Table 1. Bandgap of some solids
Material	$E_g$ (eV)
NdCuO₂	3.14
SrNdCuS₃	1.94
Li₂Nd₂Ti₃O₁₀	3.65
neodymium sesquisulfide	2.65
neodymium(III) selenide (Nd₂Se₃)	1.6
neodymium orthoferrite (NdFeO₃)	2.06